By experiment, one obtains for LaGeI (P-3m1) a unit cell of a = 4.272 Å, c = 11.835 Å.

By experiment, one obtains for Cs2UO2Cl4 (C2/m, 20 K) a unit cell of a = 11.788 Å, b = 7.641 Å, c = 5.769 Å.

Measurements on Fe5Si3O12 (Ia-3d) yield a unit cell of a = 11.72 Å, 10.06 Å³ per atom.

Measurements on Cu0.05HfSe2 (P-3m1) yield a unit cell of a = 3.746 Å, c = 6.155 Å.

By experiment, one obtains for V2Cd2O7 (P-1, 296 K) a unit cell of 12.79 Å³ per atom.

Measurements on BaSm2NiO5 (Immm) yield a unit cell of a = 3.806 Å, b = 5.875 Å, c = 11.56 Å, 14.36 Å³ per atom.

Measurements on HfGeO4 (I41/a) yield a unit cell of a = 4.862 Å, c = 10.497 Å.

Measurements on Ba2PbO4 (I4/mmm) yield a unit cell of a = 4.296 Å, c = 13.229 Å, 17.44 Å³ per atom.

Measurements on Ca3NbGa3(SiO7)2 (P321) yield a unit cell of a = 8.095 Å, c = 4.982 Å.

By experiment, one obtains for BaAl9Fe2 (P6/mmm, 295 K) a unit cell of a = 8.013 Å, c = 3.934 Å.

By experiment, one obtains for ErTaO4 (P2/c) a unit cell of 12.17 Å³ per atom.

Measurements on ZnS0.8Se0.2 (F-43m) yield a unit cell of a = 5.473 Å.